For NdSF, $E_g$ = 2.6 eV.

The conduction band of LaSeF (P4/nmm) lies approximately 2.2 eV above its valence band.